The band gap is 2.22 eV for Ba2ZnCu2(SeO)2, 0.28 eV for Pb0.94Ge0.06Se, 2.23 eV for LaS0.108Se0.892F, 2.62 eV for BaIn2Se4, 2.28 eV for cadmium phosphorus triselenide (Cd2P2Se6) and 0 eV for Mo6Se8.